Take the band gap of cuprous iodide (CuI) to be 3.0 eV. Cu0.2Ag0.8InTe2's band gap is 0.93 eV. CuRhO2 possesses a band gap of 1.9 eV. Another example is CuGa0.75In0.25Se2, with a band gap of approximately 1.46 eV.